The band-gap energy is 1.51 eV for K2Hg6S7 and 1.36 eV for K2PtI6.